AgCrSe₂ has a 0.5 eV band gap.

CrTaO₄ exhibits a band gap of 2.82 eV.